Task: give the experimental result for Lu6Sb2Mo (P-62m).
Answer: unit cell a = 7.935 Å, c = 4.263 Å, 25.83 Å³ per atom

Q: What unit cell has been measured for AmP (Fm-3m)?
A: a = 5.711 Å, 23.29 Å³ per atom.